compound, source, Sommerfeld coefficient [mJ/(mol K²)]
"EuCo2P2 (I4/mmm, from 1.8 to 5 K, by relaxation calorimetry, on a single crystal)", lab-measured, 24